| Crystal | E_g (eV) |
|---|---|
| TlSn2I5 | 2.14 |
| SnTe | 0.18 |
| CdSnP2 | 1.17 |
| SnS0.4Se1.6 | 1.41 |